Table 1. Band gap of some solids
Material	$E_g$ (eV)
lanthanum sesquioxide (La2O3)	6.0
dilanthanum triselenide (La2Se3)	2.3
LaAuSb2	0
lanthanum(III) molybdate	3.6
Ba3LaNb3O12	4.07
La2NiGe3	0